Laboratory data

composition, source, unit cell
"ErCo2Si2 (I4/mmm, 295 K)", measured, "a = 3.87 Å, c = 9.7 Å, 14.6 Å³ per atom"
"TbMgNi2Co2 (F-43m, 295 K)", measured, a = 7.06 Å
"C10H8Cl2Fe (C2/c, 173 K)", measured, 10.8 Å³ per atom
BaLu2NiO5 (Pnma), measured, "a = 12.11 Å, b = 5.63 Å, c = 6.93 Å, 13.1 Å³ per atom"
Mn2O3 (R-3), measured, "a = 10.3 Å, c = 25.77 Å, 9.9 Å³ per atom"
"NbBiO4 (P-1, powder)", measured, "a = 7.61 Å, b = 5.54 Å, c = 7.92 Å"
"Li2CuO2 (Immm, powder)", measured, "a = 3.66 Å, b = 2.86 Å, c = 9.4 Å"
"Cd3Ge2As4 (R-3, trigonal (rhombohedral), hexagonal axes, hexagonal setting, 150 K)", measured, "a = 7.37 Å, c = 27.41 Å"
"Mo8Ga41 (R-3, powder, V8Ga41 type, hexagonal setting, 300 K)", measured, "a = 14.05 Å, c = 15.05 Å"
"LaOs4Sb12 (Im-3, powder, filled skutterudite)", measured, a = 9.31 Å
"AgSbTe2 (R-3m, powder)", measured, "a = 4.29 Å, c = 21.07 Å"
Mn(SbS2)2 (C2/m), measured, "a = 12.75 Å, b = 3.8 Å, c = 15.11 Å"
ErGe2Ir (Immm), measured, "a = 4.21 Å, b = 8.85 Å, c = 15.84 Å, 18.4 Å³ per atom"
"C9H10 (P21/c, 180 K)", measured, 9.4 Å³ per atom
"Hg3Bi2S2Cl8 (C2/m, 293 K)", measured, 26.4 Å³ per atom
Co2.7Fe0.3Sn2S2 (R-3m), measured, "a = 5.37 Å, c = 13.2 Å"
"C7H5N (Pc, 135 K)", measured, "a = 3.83 Å, b = 6.03 Å, c = 12.14 Å"
"Zn2Mo3O8 (P63mc, 293 K)", measured, "a = 5.78 Å, c = 9.93 Å, 11.1 Å³ per atom"
"Zr2Al3C4 (P63/mmc, film)", measured, a = 3.34 Å
"YFe2Co4Ge6 (P6/mmm, 295 K)", measured, a = 5.09 Å
PC2S2N3 (P-1), measured, 19.1 Å³ per atom
TiFeH1.9 (Cmmm), measured, a = 6.24 Å
"Fe3C (Pnma, 100 K)", measured, "a = 5.08 Å, b = 6.74 Å, c = 4.51 Å, 9.7 Å³ per atom"
Cr0.8V0.2O2 (P42/mnm), measured, c = 2.9 Å